What is the gap of BaZnBO3F? It is about 5.56 eV.

For Ti0.995V0.005O2, $E_g$ = 3.21 eV.

The gap of LaMg0.6667Ta0.3333O3 is 4.6 eV.

Another example is BiCuOS0.5Se0.5, with a gap of approximately 0.89 eV.

Cu2OSeO3 is known to have a gap of around 2.5 eV.

Another example is YVO3, with a gap of 1.7 eV.

NaOsO3 is a narrow-gap material. Its gap is 0.1 eV.

The accepted value for the gap of strontium pyroniobate (Sr2Nb2O7) is about 3.9 eV.

Another example is Sr2Ni0.6Zn0.4TeO6, with a gap of approximately 3.8 eV.

$E_g$(strontium orthovanadate) = 3.75 eV.